| Material | E_g (eV) |
|---|---|
| MgNb2O6 | 4.2 |
| Mg3Sb1.5Bi0.5 | 0.28 |
| HgMg2 | 0 |
| Mg | 0 |